Reported measurements

Researchers measured CrH12I(N2Cl)2 (C2/m) and found that its unit cell is a = 9.877 Å, b = 8.497 Å, c = 6.047 Å.
Researchers measured C14H18CoN2O5 (P1, 296 K) and found that its unit cell is 9.80 Å³ per atom.